TmV2BiO8 has a 2.61 eV energy gap. How wide is the energy gap in K2La2Ti3O10? It's 3.6 eV. With an energy gap of 3.2 eV, K3Li2Nb5O15 is a wide-gap material. For YbV2BiO8, the energy gap is around 2.6 eV. Take the energy gap of yttrium oxyorthosilicate (Y2SiO5) to be approximately 6.69 eV. Ti0.995V0.005O2's energy gap is 3.21 eV. LaNiO3 is a metal, with no energy gap. Samarium tantalate (SmTaO4) is known to have an energy gap of 3.68 eV. What is the energy gap of V5O9? It is approximately 0.2 eV. What is the energy gap of Ba2LaBiO6? It is about 1.6 eV.